Table 2. Bandgap of some solids
Material	E_g (eV)
CH4N2O	6.18
C8Cs	0
Nb2AsC	0
Na3C3N3O3	5.06
Na2FeH4C5(N2O)3	2.45
naphthalene	5.0
C8H22N2O20	4.01
C4H10N2O4	5.1
thorium dicarbide (ThC2)	0
K2Pb3C3O9F2	4.32